Some typical values of the bandgap are 3.1 eV for KVO3, 0.62 eV for V3O5, 4.3 eV for Ca2Nb2O7 and 2.63 eV for BaCrO4.